Band gap
- Bi₂GaNbO₇: 2.75 eV
- Ba₂ZnTeO₆: 3.52 eV
- Pb₅Ge₃O₁₁: 3.2 eV
- Ag₂O: 1.2 eV
- Zr2.86N3.52O0.48: 1.75 eV
- Ca₃Fe₂Cl₂O₅: 2.08 eV
- CuAlGaO₄: 1.87 eV
- MoH₂Te₂O₈: 3.39 eV
- La₂O₂SO₄: 5.3 eV
- CoTeO₄: 2.42 eV